Reported measurements

According to lab measurements, C5H9O3N2F (P212121, 143 K) has a unit cell of a = 4.999 Å, b = 9.208 Å, c = 16.145 Å, 9.29 Å³ per atom.
According to lab measurements, CoTe(PbO3)2 (P21/c, powder, 5 K) has a unit cell of a = 5.715 Å.
In the laboratory, Cd0.98Ni0.02S (P63mc, nanostructure) shows a unit cell of a = 4.119 Å, c = 6.728 Å.
In the laboratory, Mn0.62Fe1.38AlB2 (Cmmm) shows a unit cell of a = 2.931 Å, b = 11.029 Å, c = 2.894 Å.
In the laboratory, NaGaSi2O6 (C2/c, clinopyroxene (beta, low-density form), 110 K) shows a unit cell of a = 9.544 Å, b = 8.685 Å, c = 5.266 Å.
In the laboratory, Al2CdTe4 (I-4, powder) shows a unit cell of a = 6.011 Å, c = 12.21 Å.
According to lab measurements, C5H5Cl3Ti (P21/m, 296 K) has a unit cell of a = 6.589 Å, b = 10.395 Å, c = 6.69 Å.
According to lab measurements, Lu2Te5O13 (P-1) has a unit cell of 14.93 Å³ per atom.
According to lab measurements, Na2CrF4 (P21/c) has a unit cell of c = 5.665 Å.
In the laboratory, Rb3CuO2 (P21/c) shows a unit cell of 23.79 Å³ per atom.
In the laboratory, As4S4 (P21/c, realgar (alpha), monoclinic P2_1/n) shows a unit cell of a = 9.323 Å, b = 13.555 Å, c = 6.588 Å.
In the laboratory, Zn2TiO4 (P4322, powder) shows a unit cell of a = 6.007 Å, c = 8.415 Å.
According to lab measurements, La2Ti2O7 (P21) has a unit cell of a = 7.81 Å, b = 5.55 Å, c = 13.02 Å.
In the laboratory, CaP3NO9 (P21/c) shows a unit cell of 16.65 Å³ per atom.
According to lab measurements, CrB4 (Immm) has a unit cell of a = 2.866 Å, b = 4.744 Å, c = 5.477 Å, 7.45 Å³ per atom.
In the laboratory, RbBr (Fm-3m) shows a unit cell of a = 6.877 Å, 40.65 Å³ per atom.
In the laboratory, C7H4BrNO (P-1, 153 K) shows a unit cell of 11.17 Å³ per atom.
In the laboratory, Tl2Ge2Se5 (C2/c) shows a unit cell of 29.15 Å³ per atom.
In the laboratory, V0.089Pt0.911 (Fm-3m) shows a unit cell of a = 3.907 Å.
In the laboratory, Al3Zr (I4/mmm) shows a unit cell of a = 4.009 Å, c = 17.261 Å.
According to lab measurements, UNiSi2 (Cmcm, powder, orthorhombic, CeNiSi2-type) has a unit cell of a = 4.01 Å, b = 16.099 Å, c = 4.009 Å.
According to lab measurements, NpIr2 (Fd-3m) has a unit cell of a = 7.509 Å.
According to lab measurements, VTe2 (C2/m) has a unit cell of 24.47 Å³ per atom.
In the laboratory, Cu3Sb0.98Sn0.02Se4 (I-42m, 98.4% dense) shows a unit cell of a = 5.65 Å, c = 11.247 Å.
In the laboratory, Mn3Al2Si3O12 (Ia-3d, 103 K) shows a unit cell of a = 11.604 Å, 9.77 Å³ per atom.
According to lab measurements, PrFeAsO (P4/nmm, powder) has a unit cell of a = 3.985 Å, c = 8.595 Å.
In the laboratory, KNa2P3O9 (P-1) shows a unit cell of 13.45 Å³ per atom.
In the laboratory, Cu2C2N2H3Cl2 (P21/c, 296 K) shows a unit cell of 13.04 Å³ per atom.
According to lab measurements, Fe4Te3Se (P4/nmm) has a unit cell of c = 6.152 Å.
In the laboratory, Sr6Li23 (Fm-3m) shows a unit cell of a = 14.88 Å, 28.40 Å³ per atom.
According to lab measurements, BeBr2 (Ibam) has a unit cell of a = 5.569 Å, b = 10.405 Å, c = 5.543 Å.
In the laboratory, C2IO (P43212) shows a unit cell of a = 5.997 Å, c = 39.191 Å, 22.02 Å³ per atom.